Cu(NCS)₂ is a semiconductor. Its band gap is 1.3 eV. For C₂₂H₁₈NPCuI, $E_g$ = 2.3 eV. For La₂C₂I₂, the band gap is zero. For Sc₃CoC₄, the band gap is zero. Take the band gap of C₂₂H₂₂N₂O₂S₂ to be about 2.73 eV. Cr₇C₃ has no band gap: it is a metal.